Take the energy gap of Sr2IrO4 to be 0.62 eV.

With an energy gap of 1.15 eV, Sr3SbN is a semiconductor.

For SrCd2P2, Eg = 1.29 eV.

SrZnSiSe4 is a semiconductor with an energy gap of about 1.93 eV.